Laboratory data

compound, source, value [A^3]
"LaGaO3 (R-3c): Volume of one GaO6 octahedron in R-3c LaGaO3 at a hydrostatic pressure of 2.356 GPa, just above the transition from Pbnm (it falls with further pressure)", experimental, 10.066
"YGa2 (P6/mmm, powder): Volume per formula unit of the ambient AlB2-type phase under a hydrostatic pressure of 6.32 GPa (62.26 A^3 at zero pressure)", experimental, 57.91
"MnO2 (Pnma): Unit-cell volume of rutile-type MnO2 (pyrolusite, P42/mnm, 2 formula units) at room conditions, against 119.69 A^3 (4 formula units) for Pnma ramsdellite from the same specimen: going from Pnma to rutile shrinks the volume per formula unit by 6.9%", experimental, 55.715
"BaTiO3 (P4mm, polycrystal, 97% dense): Tetragonal unit-cell volume with 20% of Ba replaced by Sr, down from 64.43 A^3 in undoped BaTiO3", experimental, 63.24
"ScVO4 (I41/a, powder): Zero-pressure volume of the scheelite-type cell (4 formula units) with all Sc replaced by Lu (x = 1, LuVO4), up from 256.9 A^3 for scheelite-type ScVO4 (x = 0) in the same study; only the two end members were measured", experimental, 271.4
"LaGaO3 (R-3c): Volume of one GaO6 octahedron in R-3c LaGaO3 at a hydrostatic pressure of 2.356 GPa; absolute value, just above the transition from Pbnm", experimental, 10.066
"BaTiO3 (P4mm, polycrystal, 97% dense): Tetragonal unit-cell volume with 10% of Ba replaced by Sr, down from 64.43 A^3 in undoped BaTiO3", experimental, 63.84